Tl₂Sn(AsS₃)₂ has a 1.68 eV bandgap.

GaNb₄S₈ possesses a bandgap of 0.13 eV.

Sr₂SnS₅ exhibits a bandgap of 2.38 eV.

The valence and conduction bands of silver tetrathiophosphate are separated by 2.43 eV.